- C28H16F6PS4 (P-421c, 298 K): unit cell (experimental) a = 13.49 Å, c = 6.73 Å, 11.1 Å³ per atom
- H10C5N4O4 (P21/c, 293 K): unit cell (experimental) 8.8 Å³ per atom
- LuCu4Au (F-43m, powder): unit cell (experimental) a = 7.04 Å
- K2BiAu (Cmcm): unit cell (experimental) c = 6.6 Å
- AgPO3 (P21/c, 293 K): unit cell (experimental) 13.2 Å³ per atom
- KAuI4 (P21/c): unit cell (experimental) a = 9.69 Å, b = 7.04 Å, c = 13.93 Å
- La3In (Pm-3m, powder, cubic Cu3Au type): unit cell (experimental) a = 5.08 Å
- FeH20S2N2O14 (P21/c): unit cell (experimental) 8.8 Å³ per atom
- FeTe0.9S0.1 (P4/nmm, 300 K): unit cell (experimental) a = 3.81 Å, c = 6.24 Å
- La5Ge4 (Pnma): unit cell (experimental) a = 8.08 Å, b = 15.52 Å, c = 8.17 Å, 28.5 Å³ per atom
- NiFe2O4 (Fd-3m, powder): unit cell (experimental) a = 8.32 Å
- Cr0.54Re0.46O2 (P42/mnm, 293 K): unit cell (experimental) a = 4.61 Å, c = 2.91 Å
- HfCuSn (P63mc, polycrystal): unit cell (experimental) a = 4.44 Å, c = 6.39 Å
- Ti6O (P-31c): unit cell (experimental) a = 5.14 Å, c = 9.48 Å, 15.5 Å³ per atom
- Ni5Se4Br2O12 (P-1, 293 K): unit cell (experimental) 14.6 Å³ per atom
- NaSi (C2/c, powder): unit cell (experimental) a = 12.16 Å, b = 6.55 Å, c = 11.16 Å
- CoH17S2N5ClO4 (Pnma): unit cell (experimental) a = 13.09 Å, b = 8 Å, c = 10.3 Å, 9.0 Å³ per atom
- Ca2HN (Fd-3m, powder, 295 K): unit cell (experimental) a = 10.14 Å
- MgSO4 (Pnma, powder, 300 K): unit cell (experimental) c = 4.75 Å
- RuPbO3 (Imma, powder, 25 K): unit cell (experimental) a = 5.57 Å, b = 7.75 Å, c = 5.66 Å
- Ga2O3 (Pna21): unit cell (experimental) a = 5.05 Å, b = 8.7 Å
- NbS2 (R3m, 3-layer polytype, powder): unit cell (experimental) a = 3.33 Å
- Mo0.4Ru0.6 (P63/mmc): unit cell (experimental) a = 2.75 Å, c = 4.41 Å
- Na4Rb6Tl13 (Im-3): unit cell (experimental) a = 11.66 Å
- UFeS3 (Cmcm, 296 K): unit cell (experimental) a = 3.8 Å, b = 11.61 Å, c = 8.7 Å, 19.2 Å³ per atom
- FeGa3 (P42/mnm, powder): unit cell (experimental) a = 6.27 Å, c = 6.56 Å
- NpF4 (C2/c, powder, 300 K): unit cell (experimental) a = 12.68 Å, b = 10.74 Å, c = 8.31 Å
- KEuSiS4 (P21, 170 K): unit cell (experimental) 24.6 Å³ per atom
- NdZnSbO (P4/nmm, ZrCuSiAs type, tetragonal, 300 K): unit cell (experimental) a = 4.16 Å, c = 9.45 Å
- NaN3 (C2/m): unit cell (experimental) a = 6.21 Å, b = 3.66 Å, c = 5.32 Å
- Ga2O3 (R-3c): unit cell (experimental) a = 4.98 Å, c = 13.43 Å
- Mo0.60Re0.40 (Im-3m): unit cell (experimental) a = 3.13 Å